{"formula": "Ho0.5Dy0.5FeO3 (Pnma, orthorhombic distorted perovskite, Pbnm setting)", "source": "measured", "unit cell": "a = 5.292 Å, b = 5.591 Å, c = 7.614 Å"}
{"formula": "Ba2CrO4 (Pnma, powder)", "source": "measured", "unit cell": "a = 7.628 Å, b = 5.914 Å, c = 10.464 Å"}
{"formula": "CuH7C5SeIN2 (P21/c, 298 K)", "source": "measured", "unit cell": "12.27 Å³ per atom"}
{"formula": "BaCl2 (Pnma)", "source": "measured", "unit cell": "a = 7.878 Å, b = 4.731 Å, c = 9.415 Å, 29.24 Å³ per atom"}
{"formula": "In2Se3 (P61)", "source": "measured", "unit cell": "a = 7.11 Å, c = 19.34 Å, 28.22 Å³ per atom"}
{"formula": "SrMnO3 (P63/mmc, 4-layer polytype, powder)", "source": "measured", "unit cell": "a = 5.451 Å, c = 9.085 Å"}
{"formula": "XeF2 (I4/mmm, 100 K)", "source": "measured", "unit cell": "a = 4.219 Å, c = 6.991 Å"}
{"formula": "Na2BaMn(VO4)2 (P-3m1, 298 K)", "source": "measured", "unit cell": "a = 5.593 Å, c = 7.154 Å"}